GeP (C2/m) was studied experimentally, and its band gap equals 0.9 eV.
BaNbO2N (Pm-3m, diffuse reflectance) was studied experimentally, and its band gap equals 1.79 eV.
As measured, NaTi2BiO6 (R3c, diffuse reflectance) is found to have a band gap of 3.26 eV.
As measured, Ag3SBr0.5I0.5 (Pm-3m, cubic anti-perovskite, photothermal deflection spectroscopy) is found to have a band gap of 1.03 eV.
LiGaO2 (Pna21, film, optical transmittance) was studied experimentally, and its band gap equals 5.5 eV.
As measured, CuBi2O4 (P4/ncc, powder, JCPDS 84-1969 phase, UV-vis diffuse reflectance) is found to have a band gap of 1.72 eV.
MnPS3 (C2/m) was studied experimentally, and its band gap equals 3.0 eV.
Rb2AgPS4 (P-1, diffuse reflectance, 298 K) was studied experimentally, and its band gap equals 2.6 eV.
In0.171Ga0.829N (F-43m, film, absorption edge in photoluminescence excitation, 7 K) was studied experimentally, and its band gap equals 2.72 eV.
As measured, B (R-3m, EELS onset) is found to have a band gap of 2.4 eV.
As measured, W0.988Co0.012O3 (P21/c, film, photocurrent (IPCE) onset) is found to have a band gap of 2.7 eV.
Si0.2Ge0.8 (P63/mmc, hexagonal (lonsdaleite, 2H) random alloy, photoluminescence (FTIR), 4 K) was studied experimentally, and its band gap equals 0.57 eV.